Band gap
- GdFe2BiO6: 1.8 eV
- strontium bismuth niobate: 3.43 eV